CdGa₂Se₄ (Eg = 2.43 eV) is a semiconductor. The forbidden gap in NiGa₂S₄ amounts to 1.5 eV. Ga0.90In0.10Se is a semiconductor with a forbidden gap of about 1.92 eV. Take the forbidden gap of CdGa₂O₄ to be about 3.5 eV.